Values from experiment

When In2.67S3.9Se0.1 (Fd-3m) is measured, the unit cell is a = 10.787 Å. When MgEr2Se4 (Fd-3m, powder, normal spinel) is measured, the unit cell is a = 11.521 Å. Researchers measured YbLuCoMnO6 (P21/c, 295 K) and found that its unit cell is a = 5.169 Å, b = 5.547 Å. Researchers measured Rb2VP2O8 (P212121) and found that its unit cell is a = 7.101 Å, b = 9.174 Å, c = 12.801 Å, 16.04 Å³ per atom. When AgBiSeS (Fm-3m, 298 K) is measured, the unit cell is a = 5.734 Å. When LiNiFeF6 (P42/mnm) is measured, the unit cell is a = 4.648 Å. Researchers measured NdTaO4 (C2/c, powder) and found that its unit cell is b = 11.238 Å. Researchers measured Zr0.988Hf0.012SSe (P-3m1) and found that its unit cell is c = 6.046 Å. Researchers measured CaAlPt (Pnma, 293 K) and found that its unit cell is a = 7.158 Å, b = 4.285 Å, c = 7.754 Å, 19.82 Å³ per atom. When LiZn (Fd-3m) is measured, the unit cell is a = 6.209 Å, 14.96 Å³ per atom. When Sr11Ti10O31 (I4/mmm, film, 300 nm) is measured, the unit cell is c = 82.9 Å. Researchers measured Nb0.555Mn0.498Co1.947 (Fd-3m) and found that its unit cell is a = 6.714 Å. When CuNiSbS3 (P212121) is measured, the unit cell is a = 4.9 Å, b = 7.422 Å, c = 12.508 Å. When Na3ScSi2O7 (Pnma) is measured, the unit cell is a = 9.347 Å, b = 13.089 Å, c = 5.354 Å, 12.60 Å³ per atom. Researchers measured YbAlB4 (Pbam, 298 K) and found that its unit cell is a = 5.922 Å, b = 11.473 Å, c = 3.506 Å. When Ti0.9795Ni0.0205 (P6/mmm) is measured, the unit cell is a = 4.625 Å, c = 2.812 Å. When Zn0.99Cu0.01O (P63mc, nanostructure) is measured, the unit cell is a = 3.251 Å, c = 5.207 Å. Researchers measured Ca3GeO (Imma, 100 K) and found that its unit cell is a = 6.676 Å, b = 9.441 Å, c = 6.676 Å. When C27H25NO4 (P-1, 173 K) is measured, the unit cell is 9.82 Å³ per atom. Researchers measured MgNb2Co3O9 (P-3c1, 295 K) and found that its unit cell is a = 5.167 Å, c = 14.085 Å. Researchers measured K2PdAs2 (Cmcm) and found that its unit cell is a = 6.536 Å, b = 14.121 Å, c = 6.025 Å. Researchers measured LaCu2 (P6/mmm, powder, 300 K) and found that its unit cell is a = 4.346 Å, c = 3.82 Å. Researchers measured Tl4CdI6 (P4/mnc, 293 K) and found that its unit cell is a = 9.231 Å, c = 9.595 Å, 37.16 Å³ per atom. When Cs2CuCl4 (Pnma) is measured, the unit cell is a = 9.719 Å, b = 7.658 Å, c = 12.358 Å, 32.85 Å³ per atom.